It takes 2.6 eV to lift an electron across the band gap of CsBa2SnS4Cl.

The accepted value for the band gap of CuAgZnSnS4 is around 1.4 eV.

Sn2S3 exhibits a band gap of 1.1 eV.

Another example is SnS0.83Se1.17, with a band gap of around 1.53 eV.